Sn0.97Ni0.03O2
Band gap: 3.76 eV

Na₄SnSe₄
Band gap: 2.17 eV

Ce₃Sn₇
Band gap: 0 eV

Ba₂SnS₃F₂
Band gap: 3.21 eV